Bandgap
- YbV2BiO8: 2.6 eV
- YbC6: 0 eV
- LaYbS3: 1.6 eV
- YbInCu4: 0 eV
- Ge2Pd2Yb: 0 eV
- YbPd2Sn: 0 eV
- Lu0.5Yb0.5VO4: 3.66 eV
- MgYb2S4: 2.5 eV
- ytterbium niobate (YbNbO4): 4.9 eV
- CsYbZnS3: 2.61 eV